Band-gap energy
- CdGeAs₂: 0.53 eV
- RhAsS: 1.2 eV
- OsAs₂: 0.9 eV
- NaSn₂As₂: 0 eV
- RhAs₂: 1.15 eV
- Hg₃AsSe₄I: 2.13 eV
- Sn₄As₃: 0 eV
- CoAs₂: 0.35 eV
- In₃As₂P: 0.7 eV
- Rb₃Ta₂AsS₁₁: 2.21 eV